formula, source, ordered moment [μB]
"TbMn6Sn6 (P6/mmm, for Mn)", experimental, 2.39